The band-gap energy is 2.62 eV for Cu2BaSiSe4, 1.4 eV for AgGa0.5In0.5Se2, 1.55 eV for EuCu2SnSe4, 1.35 eV for Cu3PSe4, 2.44 eV for Cu3NbS3.4Se0.6, 1.1 eV for MoSe2, 1.58 eV for AgInGeSe4, 0.82 eV for Ag8SnSe6, 3.7 eV for BaSe and 1.33 eV for In2FeS3.6Se0.4.